Values from experiment

C7H7N2O3 (P-1, 100 K) by measurement -> unit cell 9.09 Å³ per atom
Cd2As2O7 (C2/m, 293 K) by measurement -> unit cell 13.55 Å³ per atom
Na3GaP2 (Ibam, 150 K) by measurement -> unit cell c = 6.211 Å
K3EuC6O15 (P-1, 293 K) by measurement -> unit cell 15.28 Å³ per atom
FeH12C2N2Cl4 (Pccn, 250 K) by measurement -> unit cell a = 7.176 Å, b = 7.206 Å, c = 19.127 Å, 11.78 Å³ per atom
GdInAu (P-62m) by measurement -> unit cell a = 7.698 Å, c = 3.978 Å, 22.68 Å³ per atom
Y5(GeSb)2 (Cmce) by measurement -> unit cell a = 14.98 Å, b = 7.824 Å, c = 7.9 Å
IrO2 (P42/mnm, film) by measurement -> unit cell a = 4.484 Å, c = 3.133 Å